Laboratory data

formula, source, band gap [eV]
"GeV4S8 (F-43m, cubic lacunar spinel, infrared reflectivity, 300 K)", experimental, 0.35
"RuP2 (Pnnm, handbook value, 298 K)", experimental, 0.8